Experimental results

According to lab measurements, Rb2ReCl6 (Fm-3m, powder, 5 K) has a unit cell of a = 9.868 Å. According to lab measurements, V2FeO4 (Fd-3m) has a unit cell of a = 8.453 Å, 10.79 Å³ per atom. According to lab measurements, Ca4Sb2O (I4/mmm) has a unit cell of c = 16.342 Å. According to lab measurements, Ca0.1Sr0.9TiGeO5 (P21/c, 298 K) has a unit cell of c = 7.213 Å. According to lab measurements, YbBr2 (Pbca, 293 K) has a unit cell of c = 7.374 Å. In the laboratory, Mn2AlB2 (Cmmm, powder) shows a unit cell of a = 2.922 Å, b = 11.072 Å, c = 2.897 Å. According to lab measurements, Zr0.88Y0.12Ni2 (Fd-3m) has a unit cell of a = 6.937 Å. In the laboratory, UMn2 (Fd-3m) shows a unit cell of a = 7.15 Å, 15.23 Å³ per atom. In the laboratory, K2Hg3C8N8O8 (P-1) shows a unit cell of 15.44 Å³ per atom. According to lab measurements, LiCoF4 (P21/c) has a unit cell of 10.65 Å³ per atom. According to lab measurements, C10H28I4N2Pb (P21/c, 173 K) has a unit cell of 12.31 Å³ per atom. According to lab measurements, LaMnO3 (Pnma) has a unit cell of a = 5.703 Å, b = 7.695 Å, c = 5.533 Å, 12.14 Å³ per atom. According to lab measurements, Na2Cu2Si4H4O13 (P-1, 293 K) has a unit cell of 10.85 Å³ per atom. According to lab measurements, C2H3ON (R3c, 293 K) has a unit cell of a = 14.027 Å, c = 7.088 Å, 9.59 Å³ per atom. In the laboratory, FeNiAs6 (Im-3) shows a unit cell of a = 8.256 Å. In the laboratory, SmBe13 (Fm-3c, powder, NaZn13-type cubic, 7 K) shows a unit cell of a = 10.299 Å.